The band gap is 0 eV for BaAlGe and 3.05 eV for LiBa2InS4.